Band gap
- Bi(BO2)3: 4.55 eV
- BC2N: 2.0 eV
- YB4: 0 eV
- MnB2: 0 eV
- CeRu3B2: 0 eV
- CeB2Rh2C: 0 eV